What is the band gap of La5Ti2CuS5O7? It is 1.9 eV.

CuHgSCl possesses a band gap of about 1.52 eV.

For EuErCuSe3, Eg = 1.79 eV.

CuV2S4 is a metal, with no band gap.